The conduction band of Cs2KBiCl6 lies 3.35 eV above its valence band.

RbPb2Cl5 has a 4.83 eV band gap.

For Ag6PS5Cl, Eg = 2.01 eV.

The valence and conduction bands of CsPbBr1.5Cl1.5 are separated by 2.72 eV.